SrZn2P2 and Zn2Mo3O8 have band gaps of 1.7 and 1.9 eV, respectively.

The conduction band of zinc germanium nitride (ZnGeN2) lies 3.3 eV above its valence band.

Eg(Cs2ZnGe3Te8) = 1.07 eV.